{"formula": "BaPbO3 (Imma, powder): Temperature above which BaPbO3, on heating, is cubic Pm-3m, reached from room-temperature orthorhombic Imma through an intermediate I4/mcm phase; Imma to I4/mcm is first order and I4/mcm to Pm-3m is tricritical", "source": "experimental", "value [degrees Celsius]": 500}